Values from experiment

AsS (P21/c, 293 K) by measurement -> unit cell 25.00 Å³ per atom
MnO (R-3m, powder, rhombohedrally distorted rock salt) by measurement -> unit cell a = 3.149 Å, c = 7.591 Å
SrCdAs2O7 (P-1) by measurement -> unit cell a = 5.788 Å, b = 7.138 Å, c = 7.477 Å
CuNiSb2 (P-3m1, powder, 300 K) by measurement -> unit cell a = 4.057 Å, c = 5.134 Å
H3C2NO (Pc, 100 K) by measurement -> unit cell 9.60 Å³ per atom
CaGe (Cmcm, 200 K) by measurement -> unit cell a = 4.57 Å, b = 10.832 Å, c = 3.998 Å
Th3B2C3 (P2/m) by measurement -> unit cell a = 3.703 Å
Yb5Pb3 (P63/mcm) by measurement -> unit cell a = 9.325 Å, c = 6.929 Å, 32.61 Å³ per atom
ScIrGe (Pnma, powder) by measurement -> unit cell c = 7.48 Å
Ba0.85Ca0.15Ti0.9Zr0.1O3 (Amm2, orthorhombic perovskite) by measurement -> unit cell b = 5.682 Å, c = 5.687 Å
Y0.86Sc3.18Al11.95 (Pm-3m) by measurement -> unit cell a = 4.138 Å
MgO (Fm-3m, 296 K) by measurement -> unit cell a = 4.208 Å, 9.31 Å³ per atom